Sr is a metal (Eg = 0 eV).

Consider SrCdGeS4, which has a band gap of 2.6 eV.